Measured properties

Fe4As5O13 (P-1) by measurement -> unit cell b = 9.1 Å
Gd2FeAl4Ge2 (I4/mmm, polycrystal) by measurement -> unit cell c = 19.68 Å